| Material | Energy gap (eV) |
|---|---|
| Eu | 0 |
| EuIr4In2Ge4 | 0.26 |
| CsEuAsS3 | 2.0 |
| Eu(MgBi)2 | 0.3 |
| EuRhIn | 0 |
| EuGePt | 0 |